For Ba4Ga4SnSe12, Eg = 2.16 eV.

BaGe2 has a bandgap of about 1.0 eV.

Going from BaZnBO3F to BaB2O4, the bandgap rises from 5.56 eV to 6.2 eV.

For BaIn2O4, the bandgap is about 2.8 eV.

KBa2Ta3O10 exhibits a bandgap of about 3.5 eV.

Ba2Mo15Se19 is a metallic conductor, and has no bandgap.

The bandgap in Ba2CoO2Ag2Se2 amounts to about 1.49 eV.

The valence and conduction bands of Ba3In2O6 are separated by about 2.8 eV.

Ba2YTaO6 is a wide-gap material with a bandgap of approximately 4.6 eV.